Laboratory data

compound, source, unit cell
"ZnH2O2 (P212121, 5 K)", measured, "a = 4.886 Å, b = 5.126 Å, c = 8.507 Å, 10.65 Å³ per atom"
Cs3SiF7 (P4/mbm), measured, "a = 8.306 Å, c = 6.17 Å, 19.35 Å³ per atom"
"Mg0.62Ni1.38SiO4 (Pnma, 295 K)", measured, a = 10.161 Å
YCo5 (P6/mmm), measured, "a = 4.951 Å, c = 3.975 Å, 14.06 Å³ per atom"